| Crystal | Eg (eV) |
|---|---|
| TlBiP2Se6 | 1.23 |
| Zn0.25Mn0.75Ga2Se4 | 2.52 |
| Cd5Te4Se | 1.43 |
| Tl4SiSe4 | 1.7 |
| La2Se3 | 2.3 |
| Cd4SiSe6 | 1.95 |
| GeSe | 1.16 |
| Cs2CdGe3Se8 | 2.49 |
| Bi2Te2.1Se0.9 | 0.33 |
| Cs5P5Se12 | 2.17 |